CaCl₂ is an insulator whose gap is 10.5 eV. Take the gap of C₈H₆Cl₂N₂ to be 3.8 eV. CsBa₂SnS₄Cl is a semiconductor. Its gap is 2.6 eV. The gap of CsSnBrCl₂ is around 2.42 eV. Hg₄BiS₂Cl₅ is known to have a gap of approximately 2.52 eV. DyOCl has a wider gap (5.72 eV) than CsPbBr1.5Cl1.5 (2.72 eV). The conduction band of Cs₂HfCl₆ lies around 5.6 eV above its valence band. It takes 3.51 eV to lift an electron across the gap of Cs2SnCl2.57Br3.43. Cu₆PS₅Cl exhibits a gap of around 2.22 eV.